Table 2. Band gap of some solids
Material	Eg (eV)
SmNbO4	4.95
Sm2Ti2O7	3.5